| Material | Band gap (eV) |
|---|---|
| SrNb₂V₂O₁₁ | 2.01 |
| NdVO₄ (zircon) | 3.72 |